Te ($E_g$ = 0.33 eV) is a narrow-gap material. The band gap is 0.86 eV in TlInTe₂, against 0.7 eV in GeTe. AgTe₃ is a metallic conductor, and has no band gap. Take the band gap of Ba₂TeO to be 2.93 eV. For Cd0.9Be0.1Te, the band gap is 1.72 eV. Pb0.975Na0.025Se0.5S0.25Te0.25 is known to have a band gap of about 0.28 eV. Take the band gap of Cd0.9432Zn0.0568Te to be 1.55 eV. USbTe is a metal ($E_g$ = 0 eV). Cd0.95Be0.05Te has a 1.64 eV band gap.